Band gap
- Ti0.99Sn0.01O2: 3.32 eV
- Bi12TiO20: 3.1 eV
- MgTi2O5: 3.6 eV
- PRuTi: 0 eV